Table 5. Band gap of some solids
Material	Eg (eV)
AgPbSbS₃	1.5
AgIn₅Se₈	1.1
magnesium silver antimonide	0.16
Ag0.5Ga0.5Ge0.5Se2	1.86
silver tetrathiophosphate (Ag₃PS₄)	2.43
AgIn(WO₄)₂	3.12